- Ca2SrFe2O5Cu2Se2 (I4/mmm, 300 K): unit cell (lab-measured) a = 3.91 Å, c = 26.35 Å
- PuP (Fm-3m): unit cell (lab-measured) a = 5.66 Å
- Sr2TlCuO5.24 (P4/mmm): unit cell (lab-measured) a = 3.73 Å, c = 9.01 Å
- ReB2 (P63/mmc, powder): unit cell (lab-measured) a = 2.9 Å, c = 7.49 Å
- H10C5N2O2 (P-4n2, 130 K): unit cell (lab-measured) a = 10.85 Å, c = 5.98 Å, 9.3 Å³ per atom
- Ba3PrRu2O9 (P63/mmc): unit cell (lab-measured) a = 5.89 Å, c = 14.61 Å, 14.6 Å³ per atom
- CuCrO2 (R-3m, powder, 295 K): unit cell (lab-measured) a = 2.97 Å, c = 17.07 Å
- AgTmS2 (Fm-3m): unit cell (lab-measured) a = 5.5 Å